The energy gap of Tl4PbI6 is approximately 2.35 eV.

How wide is the energy gap in vanadium triiodide? It's approximately 0.7 eV.

The valence and conduction bands of iodine are separated by 1.3 eV.

Germanium diiodide (E_g = 2.59 eV) is a semiconductor.

E_g(Pb0.9Cd0.1I2) = 2.4 eV.

Silver bismuth tetraiodide has a 1.72 eV energy gap.

It takes 1.28 eV to lift an electron across the energy gap of antimony telluroiodide (SbTeI).

Rubidium iodate (RbIO3) is known to have an energy gap of approximately 4.0 eV.

Another example is rubidium hexaiodoplatinate(IV) (Rb2PtI6), with an energy gap of 1.33 eV.

Arsenic(III) iodide is known to have an energy gap of approximately 2.08 eV.